CeRu2Si2 is a metal ($E_g$ = 0 eV).

Cu2BaSiSe4 is known to have a band gap of around 2.62 eV.

Titanium monosilicide (TiSi) is a metallic conductor, and has no band gap.

Silicon diselenide (SiSe2) ($E_g$ = 2.4 eV) is a semiconductor.

TiSiRu2 is characterized by a band gap of 0.24 eV.

The valence and conduction bands of lutetium oxyorthosilicate are separated by 6.6 eV.